| Crystal | $E_g$ (eV) |
|---|---|
| Bi3Ni | 0 |
| manganese bismuthide | 0 |
| BiPO4 (P21/c) | 3.85 |
| NaBiMoWO8 | 3.24 |